Consider GaInP₂, which has a band gap of 1.9 eV. What is the band gap of CoP₃? It is 0.43 eV. The valence and conduction bands of Cs₆Sn₂Se₄(PSe₅)₂ are separated by approximately 2.09 eV. Take the band gap of NaMnPO₄ to be approximately 5.18 eV. Consider Cu₂PHO₅, which has a band gap of 3.2 eV. The band gap of In3As1.989P1.011 is around 0.7 eV.